The band gap is 2.0 eV for Sm2Ti2S2O5, 5.0 eV for Sm2O3, 3.68 eV for SmTaO4 and 1.9 eV for SmZnAsO.